## LiTi2O4 (Fd-3m, from 8 to 20 K, from the heat capacity, on a polycrystal)
Measured results
Sommerfeld coefficient: 19.15 mJ/(mol K²)

## LaCoGe3 (I4mm)
Measured results
Sommerfeld coefficient: 4.4 mJ/(mol K²)

## FeS (P4/nmm, from 0.4 to 15 K, from the heat capacity, on crystals)
Measured results
Sommerfeld coefficient: 3.8 mJ/(mol K²)

## Hf (P63/mmc)
Measured results
Sommerfeld coefficient: 2.15 mJ/(mol K²)

## Ti2Co (Fd-3m, by heat capacity, on a single crystal)
Measured results
Sommerfeld coefficient: 5.84 mJ/(mol K²)

## BaZnBi2 (I4/mmm, at a low temperature, from the heat capacity, on a single crystal)
Measured results
Sommerfeld coefficient: 0.48 mJ/(mol K²)